The valence and conduction bands of Ca12Al14O33 are separated by approximately 7.0 eV. The forbidden gap of Ca0.98Mg0.02TiO3 is 3.44 eV. Ca2Si5N8 is known to have a forbidden gap of 4.96 eV. What is the forbidden gap of CaB6? It is 1.0 eV.